Laboratory data

By experiment, one obtains for Co2SiO4 (Pnma, 55 K) a unit cell of a = 10.287 Å, b = 5.989 Å, c = 4.778 Å, 10.51 Å³ per atom.

Measurements on Tb2Pd2Pb (P4/mbm) yield a unit cell of a = 7.75 Å, c = 3.688 Å, 22.15 Å³ per atom.

By experiment, one obtains for Tb2O2Se (P-3m1, 100 K) a unit cell of c = 6.815 Å.

Measurements on CsCdN3O6 (R3) yield a unit cell of a = 7.731 Å, c = 9.417 Å, 14.77 Å³ per atom.

Measurements on TbTiGe (P4/nmm, powder) yield a unit cell of a = 4.036 Å, c = 7.634 Å.

Measurements on Ba3.88Eu0.12Si6O16 (P21/c, doped, monoclinic triple-chain silicate) yield a unit cell of a = 12.465 Å, b = 4.683 Å, c = 13.924 Å.

Measurements on C34H24F4N4S2 (P-1, 293 K) yield a unit cell of a = 7.012 Å, b = 8.102 Å.

By experiment, one obtains for Gd2TeI2 (R-3m, powder) a unit cell of a = 4.324 Å, c = 31.739 Å.